Rh₁₇S₁₅
Energy gap: 0 eV

Ca₃B₆Rh₈
Energy gap: 0 eV

Rh₂Ga₉
Energy gap: 0 eV

LaRh₃B
Energy gap: 0 eV

ruthenium diarsenide
Energy gap: 0.8 eV

VRu
Energy gap: 0 eV